formula & method & smallest direct gap [eV] \\
\hline
Ba0.6Sr0.4TiO3 (Pm-3m, film, optical transmission) & experiment & 3.55 \\
YN (Fm-3m, film, optical absorption) & experiment & 1.5 \\
HfO2 (P21/c, nanostructure, monoclinic, diffuse reflectance, 300 K) & experiment & 5.51 \\
GeS0.42Se0.58 (Pnma, optical absorption) & experiment & 1.45 \\
Cd2Os2O7 (Fd-3m, pyrochlore, optical conductivity, 0 K) & experiment & 0.16 \\
Al0.3Ga1.7O3 (C2/m, film, generalized ellipsometry) & experiment & 5.31 \\
Cu4TiSe4 (F-43c, powder, cubic, sulvanite-related 2x2x2 superstructure, diffuse reflectance) & experiment & 1.31 \\
BaZrO3 (Pm-3m, cubic perovskite, UV-visible transmittance) & experiment & 4.89 \\
Li3TaO4 (Fm-3m, diffuse reflectance) & experiment & 4.95 \\
Ag2Nb4O11 (R3c, powder, UV-visible diffuse reflectance) & experiment & 3.3 \\
Ba5Nb4O15 (P-3m1, nanostructure, diffuse reflectance) & experiment & 4.3 \\
ZnFe2O4 (Fd-3m, film, UV-vis absorption) & experiment & 2.3 \\